Values from experiment

compound	value (experimental) [cm-1]
CdSe (F-43m, nanostructure, 0.9 nm, 77 K): Raman frequency of the CdS-like LO phonon with 30% of the Se in CdSe replaced by S; it rises with S content to 298.8 cm-1 in pure CdS (0.9 nm nanoplatelets, 77 K)	292.6
CdSe (F-43m): Frequency of the CdSe-like longitudinal optical phonon, the higher of the two LO modes, in zinc-blende CdSe0.32Te0.68 (68% of the Se replaced by Te)	190
GeBi4Te7 (P-3m1): Frequency of the lowest of three observed Raman modes under a pressure of 1.2 GPa; it moves to higher wavenumber as pressure rises	62
SiO2 (P3121): Frequency of the strongest A1 Raman line of alpha-quartz with 98.2% of Si replaced by Ge, at room temperature; down from 463.6 cm-1 in pure SiO2	442.3
BaTiO3 (Amm2, film, 295 K): Room-temperature frequency of the E(1TO) soft mode in a (001) BaTiO3/SrTiO3 superlattice with equally thick layers and a period of 64 Å (about 8 Ba then 8 Sr planes); it is up from 115 cm-1 at a period of 136 Å	124
ZnS (F-43m): Frequency of the extra resonant mode induced by Se between the TO (277 cm-1) and LO (348 cm-1) modes of ZnS, with 2% of the S replaced by Se; it moves to lower frequency with more Se	325
AgCl (Fm-3m, 77 K): Octahedral crystal-field parameter Dq of Co2+ dopant ions in AgCl (one tenth of the splitting of the Co 3d levels, eg above t2g), from optical absorption peaks at 77 K; uncertainty 30 cm-1; Co diffused in, amount not given	680
CdCu2GeSe4 (I-42m, powder, 295 K): Frequency of the higher of two extra Raman peaks that appear in tetragonal Cu2CdGeSe4 when a nominal 5% of the Se is replaced by S	361
Nb3Br8 (R-3m, nanostructure, 2 layers): Downshift of the A1g Raman mode of Nb3Br8 at 119.97 cm-1 on thinning from bulk to a bilayer (118.12 cm-1), the largest shift of any mode, at room temperature (bulk minus bilayer; positive means softer in the bilayer)	1.85
Al2O3 (R-3c, film): Frequency of the upper infrared-active A2u transverse optical phonon (polarized along c) with 46% of Al replaced by Ga (down from 582.41 cm-1 in pure sapphire)	571
La4Ti3O12 (R-3, powder, 20 K): Energy of the Mn4+ 2Eg level above its 4A2g ground state (zero-phonon emission line), tentatively assigned to Mn on the strongly distorted, non-centrosymmetric Ti(2) site of La4Ti3O12, with 0.067% of Ti replaced by Mn, at 20 K	13498
GaN (P63mc, film, wurtzite, 300 K): phonon deformation potential a of A1(TO), per unit strain	-664